Researchers measured CaCO3 (Pnma) and found that its unit cell is a = 5.75 Å, b = 4.97 Å, c = 7.96 Å, 11.4 Å³ per atom. Researchers measured ReWB (Pca21, ceramic, orthorhombic Pca2_1) and found that its unit cell is a = 5.52 Å, b = 5.51 Å.